{"formula": "NaAlTe2 (I4/mcm)", "source": "experimental", "unit cell": "c = 6.71 Å"}
{"formula": "EuGa2 (Imma)", "source": "experimental", "unit cell": "a = 4.637 Å, b = 7.614 Å, c = 7.62 Å, 22.42 Å³ per atom"}
{"formula": "FeSiO3 (Pbca, 297 K)", "source": "experimental", "unit cell": "a = 5.237 Å, b = 18.418 Å, c = 9.078 Å, 10.94 Å³ per atom"}
{"formula": "Ba2CuTeO6 (P-1, powder, triclinic ambient-pressure phase)", "source": "experimental", "unit cell": "a = 5.729 Å, b = 5.868 Å, c = 10.224 Å"}
{"formula": "Na3ScF6 (P21/c)", "source": "experimental", "unit cell": "13.20 Å³ per atom"}
{"formula": "UGeSe (I4/mmm, powder)", "source": "experimental", "unit cell": "a = 3.932 Å, c = 16.966 Å"}
{"formula": "Mg2SiO4 (Pnma, 296 K)", "source": "experimental", "unit cell": "a = 10.193 Å, b = 5.977 Å, c = 4.752 Å, 10.34 Å³ per atom"}
{"formula": "Lu2MgS4 (Fd-3m)", "source": "experimental", "unit cell": "a = 10.949 Å, 23.44 Å³ per atom"}
{"formula": "CH6NSnBr3 (Pm-3m, film)", "source": "experimental", "unit cell": "a = 5.9 Å"}
{"formula": "Fe2MnGe (P63/mmc, polycrystal)", "source": "experimental", "unit cell": "a = 5.22 Å, c = 4.24 Å"}
{"formula": "CoCrFeMnNi (Fm-3m, fcc solid solution)", "source": "experimental", "unit cell": "a = 3.59 Å"}
{"formula": "C14H36I4N2Pb (P21/c, 253 K)", "source": "experimental", "unit cell": "11.53 Å³ per atom"}
{"formula": "CeZn (Pm-3m)", "source": "experimental", "unit cell": "a = 3.697 Å, 25.26 Å³ per atom"}
{"formula": "LiDyP4O12 (C2/c, 295 K)", "source": "experimental", "unit cell": "12.28 Å³ per atom"}
{"formula": "TbPdAl (P-62m, 295 K)", "source": "experimental", "unit cell": "a = 7.182 Å, c = 3.997 Å"}
{"formula": "Cr2CdSe4 (Fd-3m)", "source": "experimental", "unit cell": "a = 10.731 Å, 22.07 Å³ per atom"}